The accepted value for the bandgap of CuB2O4 is 4.0 eV.

Sr4V2(Se2O7)3 (Eg = 2.66 eV) is a semiconductor.